Ge(BiTe₂)₂ has a 0.2 eV bandgap. Bi₂OS₂ is a semiconductor. Its bandgap is about 0.99 eV. For Bi₂O₃ (α), E_g = 2.85 eV. Consider ZnBi₂O₆, which has a bandgap of 1.8 eV. HgBi₂S₄ and Na0.5Bi2.5Nb2O9 have bandgaps of 1.41 and 3.46 eV, respectively. For Cs₃Bi, the bandgap is about 0.5 eV. The bandgap of SrBi₂Ta₂O₉ is about 4.0 eV. Consider Bi₂Zr₂O₇, which has a bandgap of around 2.27 eV. Take the bandgap of Cs₃Bi₂I₆Cl₃ to be 2.07 eV.